What is the band gap of CeNiAsO? It has none, as it is a metal.

The valence and conduction bands of NiS₂ are separated by 0.27 eV.